composition, source, refractive index
"NaSi2(HO2)3 (Fdd2, at 589 nm, least principal value)", experimental, 1.494
"BaSiO3 (P212121, powder, at 656 nm, middle principal value)", experimental, 1.67
"CaCO3 (R-3c, at 590 nm, along c)", experimental, 1.486
"Ag3SbS3 (R3c, at 671 nm, along c)", experimental, 2.881
"CdSO5H2 (P21/c, powder, at 589 nm, least principal value)", experimental, 1.582
Ge3(BiO3)4 (I-43d), experimental, 2.15
"PbO (Pbcm, at 670.7 nm, greatest principal value)", experimental, 2.71
"KBr (Fm-3m, at 587.6 nm, 295 K)", experimental, 1.56
"ZrS2O12H8 (Fddd, powder, at 589 nm, middle principal value)", experimental, 1.646
"BaTiSe3 (P63/mmc, at 10000 nm, along c)", experimental, 4.1
"CaCl2 (Pnnm, at 589.3 nm, middle principal value)", experimental, 1.605
"N2 (Pa-3, film, at 632.8 nm, 20 K)", experimental, 1.22